Band gap
- AgPbBiTe3: 0.28 eV
- Ba3Ge2O4Te3: 2.08 eV
- AuTeI: 0.9 eV
- Ba2ZnTeO6: 3.52 eV
- Pb0.85Sn0.15Te: 0.11 eV
- CsZnPrTe3: 2.12 eV
- Hg3Te2I2: 1.93 eV
- ThTeO: 1.45 eV
- Si2Sb2Te5: 0.62 eV
- PbBi2Te4: 0.2 eV